Values from experiment

SrHI (P4/nmm, powder) was studied experimentally, and its unit cell equals c = 8.375 Å. As measured, H2C4N3ClOF6 (P-1, 296 K) is found to have a unit cell of 13.20 Å³ per atom. Bi1.2Sb0.8S3 (Pnma) was studied experimentally, and its unit cell equals a = 11.325 Å. C11H6S2 (C2/c, 173 K) was studied experimentally, and its unit cell equals 11.47 Å³ per atom. U (Cmcm) was studied experimentally, and its unit cell equals a = 2.854 Å, b = 5.869 Å, c = 4.955 Å, 20.75 Å³ per atom. As measured, C2H5O2N (P21, 150 K) is found to have a unit cell of 7.78 Å³ per atom. As measured, SrLiSbS3 (P21/c, 296 K) is found to have a unit cell of a = 5.93 Å, b = 12.326 Å, c = 7.941 Å. CrMoGaC (P63/mmc, 295 K) was studied experimentally, and its unit cell equals a = 2.978 Å, c = 12.913 Å. EuH5C4SN2O7 (P21/c, 293 K) was studied experimentally, and its unit cell equals 10.64 Å³ per atom. As measured, CsSnCl3 (Pm-3m, film) is found to have a unit cell of a = 5.59 Å. CrFeAs (P-62m, powder) was studied experimentally, and its unit cell equals a = 6.068 Å, c = 3.657 Å. SrFe4Sb12 (Im-3, powder) was studied experimentally, and its unit cell equals a = 9.181 Å. As measured, LiVSi2O6 (C2/c, 293 K) is found to have a unit cell of 10.33 Å³ per atom. FeH8C5Br4N3 (P21/c, 295 K) was studied experimentally, and its unit cell equals 15.27 Å³ per atom. As measured, TaN (P6/mmm) is found to have a unit cell of a = 5.191 Å, c = 2.908 Å, 11.31 Å³ per atom. As measured, Li0.37Co2.26Mn0.37O4 (Fd-3m) is found to have a unit cell of a = 8.076 Å. Rb2PuCl6 (P63mc, powder) was studied experimentally, and its unit cell equals a = 7.377 Å, c = 11.88 Å. KLaP2S6 (P21/c, 169 K) was studied experimentally, and its unit cell equals 24.10 Å³ per atom. Y3Al5O12 (Ia-3d, 293 K) was studied experimentally, and its unit cell equals a = 11.99 Å, 10.77 Å³ per atom. As measured, Zn0.97Ga0.03O (P63mc, doped, hexagonal wurtzite, 300 K) is found to have a unit cell of c = 5.204 Å. As measured, La3Al11 (Immm) is found to have a unit cell of a = 4.431 Å. As measured, CsGdZnTe3 (Cmcm, 153 K) is found to have a unit cell of a = 4.416 Å, b = 16.715 Å, c = 11.699 Å. As measured, Ni0.75Mo0.25 (Fm-3m) is found to have a unit cell of a = 3.635 Å. As measured, CsEuS2 (P63/mmc) is found to have a unit cell of a = 4.131 Å.